ScP is a semiconductor whose bandgap is 1.1 eV. EuScCuS3 (E_g = 1.63 eV) is a semiconductor.